Table 5. Forbidden gap of some solids
Material	E_g (eV)
RbPb₂Cl₂Br₃	3.62
RbGeCl₃	3.9
RbNdTa₂O₇	4.54
RbSn₂Br₅	3.08
Rb₂InP₂S₇	3.23
RbHgSbSe₃	1.75